Bandgap
- Zn0.9Mn0.1Ga2Se4: 2.34 eV
- La2PbSe4: 1.26 eV
- Ag8SnSe6: 0.82 eV
- Cs2SnP2Se6: 2.06 eV
- zinc aluminum selenide (ZnAl2Se4): 3.5 eV
- RhSe3: 0.7 eV